Measured properties

- SiO2 (P3121): Photoelastic coefficient p13 of alpha-quartz: change of the inverse optical (electronic) permittivity in the basal plane per unit tensile strain along c, other strains zero. Positive means tension along c lowers the permittivity. Under biaxial (0001) strain it enters only through the relaxation of c: value (measured) 0.27 dimensionless (per unit strain)